The valence and conduction bands of Y₃Al₅O₁₂ are separated by 6.5 eV.

Another example is AgAlGeSe₄, with a band gap of about 2.02 eV.

SrAlGe is metallic, so its band gap is 0 eV.

Mn₂AlB₂ has a band gap of 0 eV. It is a metal.

For LiCaAlF₆, E_g = 12.65 eV.

MnAl₆ has a band gap of 0 eV. It is a metal.

For AuAl₂, the band gap is zero.

Yb₂AlSi₂ is a metallic conductor, and has no band gap.

The conduction band of Si₂Al₄O₄N₄ lies 5.0 eV above its valence band.

Li₅AlSe₄ exhibits a band gap of 3.65 eV.